## SiO2 (C2221): Microwave relative permittivity of SiO2 in the low-cristobalite form (P41212), measured on a dense ceramic. This is the value for that phase itself, not a difference from C2221 tridymite
Experimental results
value: 3.81 dimensionless (relative permittivity)